| formula | electronic permittivity, measured |
|---|---|
| SnS2 (P-3m1, along c) | 5.7 |
| SnSe2 (P-3m1, along c) | 9.4 |
| CsCl (Pm-3m) | 2.6 |
| Si (Fd-3m, doped, diamond structure) | 11.67 |
| Fe0.5Cu0.5Cr2S4 (Fd-3m) | 15.5 |
| AlN (P63mc, along c) | 4.35 |
| Te (P3221, along c) | 36 |
| LiGaO2 (Pna21, along a) | 2.99 |
| Al0.82Sc0.18N (Fm-3m, 120 nm, at 1500 nm) | 5.64 |
| Al0.8In0.2N (P63mc, film, along c, 300 K) | 4.8 |
| BaTiO3 (P4mm, tetragonal perovskite) | 5.3 |
| Hf0.85Y0.15O1.925 (Fm-3m, 300 K) | 4.2 |
| EuS (Fm-3m) | 5 |
| Al0.28In0.04Ga0.68N (P63mc, in the basal plane) | 4.9 |
| SnSe2 (P-3m1, in the basal plane) | 10.7 |
| AsI3 (R-3, in the basal plane) | 4.8 |
| SnH5CI3N2 (Amm2, film) | 8 |
| BiTeI (P3m1, in the basal plane) | 19 |
| MoO3 (Pnma, alpha (orthorhombic layered), along b) | 6.07 |
| Sr4Ti3O10 (I4/mmm, powder) | 4.7 |
| Ge3(BiO3)4 (I-43d, at room temperature, by infrared reflectivity, on a single crystal) | 4.33 |
| Al2O3 (R-3c, corundum, in the basal plane) | 3 |
| SnTe (Fm-3m) | 45 |
| SiO2 (P41212, in the basal plane) | 2.211 |